How wide is the forbidden gap in LaFS0.81Se0.19? It's 2.53 eV. Cu2CdGeS2.4Se1.6 is a semiconductor. Its forbidden gap is 1.75 eV. What is the forbidden gap of BaCdGeSe₄? It is around 1.77 eV. Take the forbidden gap of Nb₃Se₁₂I to be 0.2 eV. The valence and conduction bands of EuCdGeSe₄ are separated by 2.25 eV. Mercury indium selenide (HgIn₂Se₄)'s forbidden gap is about 1.45 eV. Beryllium selenide (BeSe) possesses a forbidden gap of 4.2 eV. Pb0.88Ge0.12Se is known to have a forbidden gap of around 0.28 eV. For SnZr0.58Ti0.42Se3, Eg = 0.78 eV. The forbidden gap in Tl₂Hg₃Se₄ amounts to 1.57 eV.